Band gap
- InGaZnO₄: 3.5 eV
- ZnGa₂Te₄: 1.35 eV
- CuGaS₂: 2.43 eV
- Ba₂GaSe₄: 1.63 eV
- Ca₅Ga₂Sb₆: 0.43 eV
- Ga0.832In0.168As0.134Sb0.866: 0.56 eV